What is the band gap of BaZn2As2? It is around 0.23 eV. It takes about 1.0 eV to lift an electron across the band gap of cadmium diarsenide.